For Eu3InP3, the bandgap is approximately 0.5 eV.

How wide is the bandgap in Cu3PS3Se? It's 2.06 eV.

Rb4GeP4Se12 has a 2.0 eV bandgap.

For Ca2CdP2, the bandgap is approximately 1.98 eV.

The bandgap in SrP2 amounts to 1.3 eV.

The accepted value for the bandgap of SrSn(PO4)2 is 3.76 eV.